In8S2.82Te12.18
Bandgap: 1.12 eV

KBiP2S6
Bandgap: 2.3 eV

K2Cu2ThS4
Bandgap: 2.17 eV

Ag5P(S2Cl)2
Bandgap: 2.71 eV